What is the forbidden gap of Y6Si2.5S14? It is about 2.4 eV. YHg3 has a forbidden gap of 0 eV. It is a metal.